For Na2SnO3, the band gap is about 4.2 eV.

The valence and conduction bands of NaTaO3 are separated by about 4.0 eV.

Na2ZnSn2S6 is characterized by a band gap of 2.71 eV.

With a band gap of about 0.95 eV, NaSnP is a semiconductor.